UAu₂Si₂ is a metallic conductor, and has no band gap.

Rb₃AuP₂Se₈ has a 2.22 eV band gap.

It takes approximately 1.6 eV to lift an electron across the band gap of Cs₂Au₂Br₆.

For Au0.5Pt0.5, the band gap is zero.